| Crystal | Eg (eV) |
|---|---|
| CuGa0.75In0.25Se2 | 1.46 |
| CsCu2Br3 | 3.89 |
| Ti0.99Cu0.01O2 | 3.08 |
| Na0.75Cu0.25In5S8 | 1.85 |
| Cu2ZnSn0.5Ge0.5S4 | 1.94 |
| YCuOSe | 2.58 |
| CuGa0.95In0.05Se2 | 1.65 |
| MgCu2 | 0 |
| YbCuAl | 0 |
| CuLa3GeSe7 | 2.0 |